With a band gap of approximately 2.3 eV, Mg(ScSe₂)₂ is a semiconductor.

Take the band gap of MgSiAs₂ to be 1.83 eV.